| Crystal | Band gap (eV) |
|---|---|
| Sr₃Sc₂Ag₂Se₂O₅ | 2.4 |
| Cu₂BaSnSe₂S₂ | 1.63 |
| Tl₄PbSe₃ | 0.34 |
| TlFeSe₂ | 0.68 |